{"formula": "AgTlO2 (R-3m, 3-layer polytype, powder)", "source": "experimental", "unit cell": "a = 3.57 Å, c = 18.82 Å"}
{"formula": "CuRh0.98Mn0.02O2 (R-3m)", "source": "experimental", "unit cell": "a = 3.08 Å, c = 17.09 Å"}
{"formula": "Ti0.965Re0.035S2 (P-3m1)", "source": "experimental", "unit cell": "c = 5.69 Å"}
{"formula": "NaCoH24C6S2N4O9 (C2/c, 296 K)", "source": "experimental", "unit cell": "8.2 Å³ per atom"}
{"formula": "H7SIO10 (P-1)", "source": "experimental", "unit cell": "10.4 Å³ per atom"}
{"formula": "V3SiP5O19 (P63)", "source": "experimental", "unit cell": "a = 14.47 Å, c = 7.46 Å, 12.1 Å³ per atom"}
{"formula": "HoSi2Pd2 (I4/mmm)", "source": "experimental", "unit cell": "a = 4.16 Å, c = 10.02 Å, 17.3 Å³ per atom"}
{"formula": "BaZr0.98Ti0.02Si3O9 (P-6c2)", "source": "experimental", "unit cell": "a = 6.77 Å, c = 10.02 Å"}
{"formula": "Gd6FeBi2 (P-62m, 170 K)", "source": "experimental", "unit cell": "a = 8.35 Å, c = 4.24 Å, 28.4 Å³ per atom"}
{"formula": "C14H18Cl2GeI4N2 (P21/c, 150 K)", "source": "experimental", "unit cell": "14.1 Å³ per atom"}
{"formula": "Pr3Tl (Pm-3m)", "source": "experimental", "unit cell": "a = 4.93 Å, 29.9 Å³ per atom"}
{"formula": "Rb2Cu2Si8O19 (P21/m)", "source": "experimental", "unit cell": "15.2 Å³ per atom"}
{"formula": "C5H12Br3GaP (P-1, 120 K)", "source": "experimental", "unit cell": "13.2 Å³ per atom"}
{"formula": "K4CdCl6 (R-3c)", "source": "experimental", "unit cell": "a = 11.87 Å, c = 14.95 Å, 27.6 Å³ per atom"}
{"formula": "In0.98Cd0.02 (I4/mmm)", "source": "experimental", "unit cell": "c = 4.91 Å"}
{"formula": "TaMoN (P4/nmm)", "source": "experimental", "unit cell": "a = 3.08 Å, c = 7.8 Å, 12.3 Å³ per atom"}
{"formula": "C6H8O4S (P212121, 293 K)", "source": "experimental", "unit cell": "a = 5.75 Å, b = 11.15 Å, c = 11.33 Å, 9.5 Å³ per atom"}
{"formula": "TaAs (I41md, body-centred tetragonal)", "source": "experimental", "unit cell": "a = 3.44 Å, c = 11.66 Å"}
{"formula": "NbI5 (P-1)", "source": "experimental", "unit cell": "37.9 Å³ per atom"}
{"formula": "FeMnCrAl (Fm-3m)", "source": "experimental", "unit cell": "a = 5.82 Å"}
{"formula": "C11H16N3O8P (P1, 293 K)", "source": "experimental", "unit cell": "10.1 Å³ per atom"}
{"formula": "C3H7O3N2 (P21/c, 300 K)", "source": "experimental", "unit cell": "9.5 Å³ per atom"}
{"formula": "KAlSiO4 (P31c, P31c kalsilite, 298 K)", "source": "experimental", "unit cell": "a = 5.17 Å, c = 8.72 Å"}
{"formula": "ThGeS (I4/mmm)", "source": "experimental", "unit cell": "a = 3.94 Å, c = 17.14 Å, 22.2 Å³ per atom"}
{"formula": "CuH4C5Br2N (P21/c, 298 K)", "source": "experimental", "unit cell": "13.7 Å³ per atom"}
{"formula": "Ca6MnN5 (P63/mcm, powder)", "source": "experimental", "unit cell": "a = 6.23 Å, c = 12.31 Å"}
{"formula": "CaTiSiO5 (C2/c)", "source": "experimental", "unit cell": "11.5 Å³ per atom"}
{"formula": "H8PtC6N4Cl4 (C2/c, 120 K)", "source": "experimental", "unit cell": "12.9 Å³ per atom"}
{"formula": "K2GdF (Pnma)", "source": "experimental", "unit cell": "a = 10.81 Å, b = 7.39 Å, c = 6.62 Å, 33.1 Å³ per atom"}
{"formula": "GdMgAu (P-62m)", "source": "experimental", "unit cell": "a = 7.56 Å, c = 4.13 Å, 22.7 Å³ per atom"}
{"formula": "InH3C2O5 (I-42d, 298 K)", "source": "experimental", "unit cell": "a = 12.42 Å, c = 6.08 Å, 10.7 Å³ per atom"}
{"formula": "Li2Mn3FeO8 (Fd-3m, 295 K)", "source": "experimental", "unit cell": "a = 8.24 Å"}